Laboratory data

composition	value (measured) [GHz]
Al2O3 (R-3c): Zero-field splitting (-2D) of the S = 3/2 ground state of dilute Cr3+ in Al2O3; positive means the m = ±3/2 doublet (spin along c) lies below the m = ±1/2 doublet	11.493